Consider K2Cd3Te4, which has a gap of 2.26 eV.

Cadmium chromium sulfide exhibits a gap of about 1.6 eV.

For CdHgC4(SN)4, $E_g$ = 3.27 eV.

For Cd0.5Ca0.5O, $E_g$ = 2.83 eV.

The gap of Cd4SiS6 is 2.75 eV.

Cd0.2995Hg0.7005Te is a narrow-gap material. Its gap is 0.23 eV.

The gap is 3.48 eV in Cd(SbO3)2, against 1.93 eV in K2Cd2Te3.

Al2CdSe4 is known to have a gap of approximately 2.95 eV.

Mn0.5Cd0.5S has a gap of about 2.24 eV.